{"formula": "Pb0.884Cd0.116Te (Fm-3m, rock salt solid solution, 300 K)", "source": "measured", "unit cell": "a = 6.412 Å"}
{"formula": "TmTe (Fm-3m)", "source": "measured", "unit cell": "a = 6.338 Å, 31.82 Å³ per atom"}
{"formula": "Ba2CePtO6 (Fm-3m)", "source": "measured", "unit cell": "a = 8.409 Å, 14.86 Å³ per atom"}
{"formula": "InTeI (P21/c)", "source": "measured", "unit cell": "a = 8.076 Å, b = 7.731 Å, c = 8.407 Å"}
{"formula": "CsNb4Br11 (Pmma)", "source": "measured", "unit cell": "a = 17.04 Å, b = 7.31 Å, c = 7.01 Å, 27.29 Å³ per atom"}
{"formula": "V2Zn3O8 (Cmce)", "source": "measured", "unit cell": "a = 6.088 Å, b = 11.489 Å, c = 8.28 Å"}
{"formula": "Mn9Au31 (P4/m)", "source": "measured", "unit cell": "a = 12.6 Å, c = 4 Å, 15.88 Å³ per atom"}
{"formula": "Ca4Mn3B3CO15 (P63)", "source": "measured", "unit cell": "a = 10.606 Å, c = 5.879 Å, 11.01 Å³ per atom"}
{"formula": "NaY(WO4)2 (I-4)", "source": "measured", "unit cell": "a = 5.201 Å, c = 11.274 Å"}
{"formula": "HgI (I4/mmm)", "source": "measured", "unit cell": "a = 4.933 Å, c = 11.633 Å, 35.39 Å³ per atom"}
{"formula": "HfV2Ga4 (I4/mmm)", "source": "measured", "unit cell": "a = 6.45 Å, c = 5.2 Å"}
{"formula": "Cr2F5 (C2/c)", "source": "measured", "unit cell": "12.87 Å³ per atom"}
{"formula": "HoPO4 (I41/amd, powder)", "source": "measured", "unit cell": "a = 6.892 Å, c = 6.034 Å"}
{"formula": "BaRh2 (Fd-3m, powder)", "source": "measured", "unit cell": "a = 7.872 Å"}
{"formula": "ZnP4H26C6N2O16 (C2/c, 293 K)", "source": "measured", "unit cell": "8.44 Å³ per atom"}
{"formula": "LiZnN (F-43m)", "source": "measured", "unit cell": "a = 4.877 Å, 9.67 Å³ per atom"}
{"formula": "NaUF6 (Fm-3m)", "source": "measured", "unit cell": "a = 8.608 Å"}
{"formula": "Fe1.977P0.014O3 (R-3c)", "source": "measured", "unit cell": "a = 5.036 Å, c = 13.755 Å"}
{"formula": "LaFe2BiO6 (Pnma)", "source": "measured", "unit cell": "a = 5.581 Å, b = 7.884 Å, c = 5.564 Å"}
{"formula": "Sr2MnO2Cl2 (I4/mmm, powder, 295 K)", "source": "measured", "unit cell": "a = 4.097 Å, c = 14.994 Å"}
{"formula": "CaTiO3 (Pnma, 298 K)", "source": "measured", "unit cell": "a = 5.436 Å, b = 7.639 Å, c = 5.379 Å, 11.17 Å³ per atom"}
{"formula": "Rb2H4Pd (P42/mnm)", "source": "measured", "unit cell": "a = 5.827 Å, c = 8.495 Å, 20.60 Å³ per atom"}
{"formula": "Na3CrF6 (P21/c)", "source": "measured", "unit cell": "12.39 Å³ per atom"}
{"formula": "SrRh2B2 (Fddd)", "source": "measured", "unit cell": "c = 5.989 Å"}
{"formula": "CoCr2O4 (Fd-3m, powder, cubic spinel, 298 K)", "source": "measured", "unit cell": "a = 8.334 Å"}
{"formula": "LiCO5N5H6 (P21/c, 200 K)", "source": "measured", "unit cell": "10.04 Å³ per atom"}
{"formula": "YCl3 (C2/m)", "source": "measured", "unit cell": "a = 6.92 Å, b = 11.94 Å, c = 6.44 Å"}
{"formula": "Mg0.931Cr0.138Si0.931O3 (Pnma)", "source": "measured", "unit cell": "b = 6.913 Å"}
{"formula": "Nb6.24Co6.76 (R-3m)", "source": "measured", "unit cell": "a = 4.918 Å, c = 26.25 Å"}
{"formula": "NbTe2 (P-3m1, 6-layer polytype, film, 1 layer)", "source": "measured", "unit cell": "a = 3.68 Å"}
{"formula": "EuI2 (Pnma, 293 K)", "source": "measured", "unit cell": "a = 12.267 Å, b = 4.888 Å, c = 8.37 Å, 41.82 Å³ per atom"}
{"formula": "SrAuSb (P63/mmc)", "source": "measured", "unit cell": "a = 4.677 Å, c = 8.696 Å"}